PbTl2 has no band gap: it is a metal. PbFe12O19 possesses a band gap of approximately 2.3 eV. Pb0.6Ge0.4Se ($E_g$ = 0.4 eV) is a narrow-gap material. Take the band gap of PbO (tetragonal) to be about 1.9 eV. The accepted value for the band gap of PbCO3 is approximately 4.4 eV. Mg3Pb3TeP2O14 is a wide-gap material with a band gap of about 4.96 eV.